| Crystal | E_g (eV) |
|---|---|
| SrSn4 | 0 |
| Sr2Si5N8 | 4.68 |